Zr2SeC
Band-gap energy: 0 eV

HfS0.51Se1.49
Band-gap energy: 1.35 eV